Consider Ba(CuSe)2, which has a band gap of 1.63 eV. For U3Cu3Sn4, the band gap is zero. What is the band gap of Cu2MnAl? It has none, as it is a metal. LiCu3TiS4's band gap is 2.23 eV. For CuGa0.25In0.75Se2, $E_g$ = 1.13 eV. SrTmCuS3 is a semiconductor. Its band gap is 2.57 eV.